| Crystal | Band-gap energy (eV) |
|---|---|
| Se0.5Te0.5 | 0.75 |
| SeTh | 0 |
| CsCe2CuSe4 | 1.55 |
| CsCdCeSe3 | 2.4 |
| copper indium selenide | 1.02 |
| PbTaSe2 | 0 |